Table 5. Bandgap of some solids
Material	$E_g$ (eV)
La₇Ni₃	0
copper nickel tin selenide	1.1
NpNiSi₂	0
LaNi₂AsN	0